Band gap
- silver bismuthate (AgBiO₃): 0.87 eV
- silver gallium germanium sulfide (AgGaGeS₄): 2.8 eV
- Cs₂AgF₄: 2.2 eV
- MoAl₃: 0 eV